{"formula": "Ca3(CoO3)2 (R-3c, powder)", "source": "experimental", "unit cell": "a = 9.085 Å, c = 10.389 Å"}
{"formula": "CuInS2 (I-42d, powder)", "source": "experimental", "unit cell": "a = 5.527 Å, c = 11.149 Å"}
{"formula": "DyInAu2 (Fm-3m)", "source": "experimental", "unit cell": "a = 6.885 Å"}
{"formula": "HoCuMo2O8 (Pbca)", "source": "experimental", "unit cell": "a = 9.696 Å, b = 14.547 Å, c = 10.168 Å, 14.94 Å³ per atom"}
{"formula": "TlAgI2 (I4/mcm, 300 K)", "source": "experimental", "unit cell": "a = 8.35 Å, c = 7.66 Å"}
{"formula": "Ca4PtO6 (R-3c, 296 K)", "source": "experimental", "unit cell": "a = 9.332 Å, c = 11.264 Å, 12.87 Å³ per atom"}
{"formula": "CuH8C6N2Cl (C2/c, 200 K)", "source": "experimental", "unit cell": "10.47 Å³ per atom"}
{"formula": "HfGeTe4 (Cmc21, 290 K)", "source": "experimental", "unit cell": "a = 3.979 Å, b = 15.953 Å, c = 10.973 Å, 29.03 Å³ per atom"}
{"formula": "Ca3Au (Pnma)", "source": "experimental", "unit cell": "a = 7.795 Å, b = 10 Å, c = 6.78 Å, 33.03 Å³ per atom"}
{"formula": "EuAl9Co2 (P6/mmm, 293 K)", "source": "experimental", "unit cell": "a = 7.865 Å, c = 3.898 Å, 17.40 Å³ per atom"}
{"formula": "CuSiH2O4 (R-3)", "source": "experimental", "unit cell": "a = 14.566 Å, c = 7.778 Å, 9.92 Å³ per atom"}
{"formula": "RbC4O2N2H3S (C2/m, 300 K)", "source": "experimental", "unit cell": "12.85 Å³ per atom"}
{"formula": "Cs7Fe4F15 (P21/c)", "source": "experimental", "unit cell": "19.86 Å³ per atom"}
{"formula": "Cu (Fm-3m, face-centered cubic, 300 K)", "source": "experimental", "unit cell": "a = 3.615 Å"}
{"formula": "In0.128Sn0.692Pd3.18 (I4/mmm)", "source": "experimental", "unit cell": "a = 4.071 Å, c = 7.536 Å"}
{"formula": "NaNdF4 (P-6)", "source": "experimental", "unit cell": "a = 6.11 Å, c = 3.718 Å"}